Researchers measured MnRh (P4/mmm) and found that its unit cell is a = 2.78 Å, c = 3.56 Å, 13.7 Å³ per atom.

Researchers measured BaB2H2O5 (P2/c, 293 K) and found that its unit cell is 9.9 Å³ per atom.

When C8H7BaNO5 (P-1, 295 K) is measured, the unit cell is 10.5 Å³ per atom.

When GaMo3 (Pm-3n, 40 K) is measured, the unit cell is a = 4.94 Å, 15.1 Å³ per atom.

Researchers measured AgSb2F12 (P-1) and found that its unit cell is 14.6 Å³ per atom.

Researchers measured TbNi4Si (Cmmm, powder, 1.5 K) and found that its unit cell is a = 5.05 Å, b = 8.2 Å, c = 3.94 Å.

When CuH6C6N2O4 (C2/c, 295 K) is measured, the unit cell is 10.1 Å³ per atom.

Researchers measured SmCoPO (P4/nmm, powder, 295 K) and found that its unit cell is a = 3.88 Å, c = 8.08 Å.

When LiV(GeO3)2 (P21/c, 293 K) is measured, the unit cell is a = 9.85 Å, b = 8.75 Å, c = 5.39 Å.

When C4H3ClO (P-1, 150 K) is measured, the unit cell is 11.5 Å³ per atom.

When U(FeB3)2 (Immm) is measured, the unit cell is a = 3.14 Å, b = 6.18 Å, c = 8.22 Å.

Researchers measured SnAs (Fm-3m, NaCl-type) and found that its unit cell is a = 5.72 Å.

When C7H7NO3 (P-1, 150 K) is measured, the unit cell is 9.3 Å³ per atom.

Researchers measured In2.79Pd1.945Cu0.265 (P-3m1) and found that its unit cell is a = 4.53 Å, c = 5.5 Å.

Researchers measured Cr3.0096Fe0.0304Si0.96 (Pm-3n) and found that its unit cell is a = 4.56 Å.

When BaPb (Cmcm) is measured, the unit cell is a = 5.29 Å, b = 12.6 Å, c = 4.78 Å.

Researchers measured PH8C5SNO3 (P21/c, 180 K) and found that its unit cell is 10.5 Å³ per atom.

When NdSb (Fm-3m, rock salt) is measured, the unit cell is a = 6.34 Å.

When Cs2Cd3Te4 (Ibam) is measured, the unit cell is a = 6.67 Å, b = 13.01 Å, c = 15.39 Å, 37.1 Å³ per atom.

Researchers measured PrCrO3 (Pnma, powder, orthorhombic perovskite, Pbnm setting, 300 K) and found that its unit cell is a = 5.45 Å, b = 5.48 Å, c = 7.72 Å.

Researchers measured Cs3AuO2 (P21/c) and found that its unit cell is 28.8 Å³ per atom.

Researchers measured CoFeBO4 (Pnma, orthorhombic warwickite, 296 K) and found that its unit cell is a = 9.21 Å, c = 3.12 Å.

When Y2.1Te3 (Fddd) is measured, the unit cell is a = 8.6 Å.

When Gd3.0169Ga4.9831O12 (Ia-3d, 295 K) is measured, the unit cell is a = 12.38 Å.